compound & method & linear thermal expansion coefficient [10⁻⁶/K] \\
\hline
Bi2O2Se (I4/mmm, along c, 298 to 398 K) & experiment & 28.2 \\
Na0.99FeO2 (R-3m, powder, O3-type layered, along c, 300 K) & experiment & 16.3 \\